The accepted value for the bandgap of Li₂Co(WO₄)₂ is approximately 2.96 eV.

The bandgap of tungsten (W) is 0 eV, as it is metallic.

Ba₂CoWO₆ (E_g = 2.46 eV) is a semiconductor.

For tungsten carbide, the bandgap is zero.

The bandgap of Cu₆GeWSe₈ (1.59 eV) is narrower than that of Ba1.25Sr0.75ZnWO6 (3.34 eV).